Laboratory data

composition & method & value [A] \\
\hline
MgCl2 (R-3m, film, 2 layers, 115 K): Vertical spacing between the outermost Cl plane and the Mg plane beneath it in a 12 A (two-layer) MgCl2(0001) film on Pd(111), uncertainty 0.03 A; slightly larger than the bulk spacing of 1.33 A & experiment & 1.36 \\
AlNi3 (Pm-3m, polycrystal, 20 K): Mo-Ni nearest-neighbour bond length (12 Ni) around Mo in Ni3Al with 2 at.% Mo, by EXAFS at 20 K. Mo was found on the Al site, not the Ni site; the same distance in pure Ni3Al is given as 2.526 A & experiment & 2.527 \\
LaCoO3 (R-3c, powder, 295 K): Site-averaged (Co,Ni)-O bond length at room temperature with 30% of the Co replaced by Ni, up from 1.9311 A in the undoped sample & experiment & 1.937 \\
FeCo2Ge (Fm-3m, film, 57 nm): Out-of-plane lattice parameter c of a Co2FeGe film under biaxial tension in the (001) plane (not the (110) plane), with the in-plane parameter stretched to 5.759 A, about +0.4% (tensile positive) from the bulk cubic 5.738 A; the film contracts along its normal [001] & experiment & 5.693 \\
ZrO2 (P42/nmc, nanostructure): In-plane edge of the pseudo-fluorite cell (√2 times the standard P42/nmc a) of tetragonal ZrO2 with 7 mol% Sc2O3 (13% of cations Sc), 25 nm crystallites; almost unchanged from 5.08596 Å at 3 mol% Sc2O3 & experiment & 5.0865 \\
CdO (Fm-3m, powder, 295 K): Increase in the second-neighbour Cd-cation distance from pure CdO (3.3292 A) to CdO with 90% of the Cd replaced by Ca, at room temperature; positive means longer & experiment & 0.06 \\
MoO3 (Pnma): Lattice constant c (the inclined stacking axis, one double layer per cell) of the metastable high-pressure P21/m phase MoO3-II; the stacking axis of ordinary Pnma alpha-MoO3, normal to the layers and spanning two double layers, is 13.86 A & experiment & 7.095 \\
BaTiO3 (Pm-3m, 300 K): Distance (±0.02 Å) from a Zr atom to a Ti atom in the adjoining octahedron in cubic BaTi1-xZrxO3, the same with 25%, 30% and 35% of the Ti replaced by Zr & experiment & 4.07 \\